The bandgap is 3.9 eV for Pb₂WO₅ (C2/m), 3.04 eV for Cs₂PbI₂Cl₂, 0.31 eV for PbTe, 3.71 eV for H₄Pb₃C₄Br₄O₄, 0 eV for Bi₂Pd and 0.2 eV for PdSe.